For Ni(HO)2, Eg = 3.5 eV. RbH3(SeO3)2 is characterized by a bandgap of about 4.84 eV. Na2HC3N3O3 (Eg = 5.06 eV) is an insulator. Eg(Mg2NiH4) = 1.68 eV. Ca5As2(NH)2 has a bandgap of around 2.01 eV. CeRuSiH has no bandgap: it is a metal.